Consider beryllium aluminum silicate, which has an energy gap of 8.9 eV. The energy gap in Tl₄SiSe₄ amounts to 1.7 eV. Si₄Al₂O₂N₆ has an energy gap of around 6.2 eV. For SrSi₆N₈, the energy gap is around 3.6 eV. Si0.096Ge0.882Sn0.022 is known to have an energy gap of 0.74 eV. CeCu₂Si₂ is a metallic conductor, and has no energy gap. For Na₂In₂SiS₆, Eg = 3.27 eV. The energy gap of PrRh₂Si₂ is 0 eV, as it is metallic. With an energy gap of 2.85 eV, Na₄MgSi₂Se₆ is a semiconductor. Ce₂SiS₅ exhibits an energy gap of around 2.34 eV.